Reported measurements

- Mn3Al10 (P63/mmc): Site-averaged distance from the 13-fold (12k) Al/Si site to its pair of equivalent Mn neighbours in Mn3Al9Si (one Al in ten replaced by Si; Al and Si not told apart by experiment), shortened from 2.71 Å in Si-free Mn3Al10: value (measured) 2.68 Å